| formula | saturation moment per atom [μB], experimental |
|---|---|
| Co1.75Cr0.25FeGe (Fm-3m, 1.8 K) | 1.3 |